MnHg has a band gap of 0 eV. It is a metal.

Ca3Mn2O7 has a band gap of approximately 1.29 eV.